Measured properties

## Pu3Co (Cmcm)
Measured results
unit cell: a = 3.48 Å, b = 10.98 Å, c = 9.22 Å, 22.0 Å³ per atom

## Se (P3121)
Measured results
unit cell: a = 4.3 Å, c = 4.89 Å, 26.1 Å³ per atom